Table 3. Band gap of some solids
Material	$E_g$ (eV)
Cu2BaGeSe4	1.88
Cu6PS5Br	2.2
Nb8Cu2O21	1.65
EuCu2SnSe4	1.55
Cu2SiS3	2.56
Eu2CuO4	1.7
NaCu5S3	0.49
CuInS0.4Se1.6	0.99
Ti0.99Cu0.01O2	3.08
samarium copper oxide (Sm2CuO4)	1.2